LaNiPO is metallic, so its bandgap is 0 eV.

The bandgap of Mo₃P is 0 eV, as it is metallic.

Take the bandgap of CoP₂ to be approximately 0.34 eV.

The conduction band of Cd₂P₃I lies about 1.74 eV above its valence band.

Ni₃(PO₄)₂ ($E_g$ = 4.74 eV) is a wide-gap material.

$E_g$(Ga0.2In0.8P) = 1.54 eV.

MnP has a bandgap of 0 eV. It is a metal.

Nb₃P is a metal ($E_g$ = 0 eV).

The accepted value for the bandgap of Ag₇PbP₃S₁₂ is 2.09 eV.

For Al1.04In0.96P2, $E_g$ = 2.3 eV.